Bi0.5Y0.5VO4 exhibits a band gap of 2.7 eV.

U3Au3Sn4 has a band gap of 0 eV. It is a metal.